Ba3Sc2Cu2S2O5
Band gap: 3.27 eV

Os2Sc
Band gap: 0 eV

scandium
Band gap: 0 eV

Ba3Sc1.5In0.5O5Cu2S2
Band gap: 2.8 eV